Band gap
- LaPt3P: 0 eV
- LaIrAs: 0 eV
- CdLa2O2Se2: 3.3 eV
- LaCoPO: 0 eV
- LaSi2: 0 eV
- NaLa(WO4)2: 4.07 eV